| Compound | Band gap (eV) |
|---|---|
| NdMo₆S₈ | 0 |
| Bi₄MoWO₁₂ | 2.59 |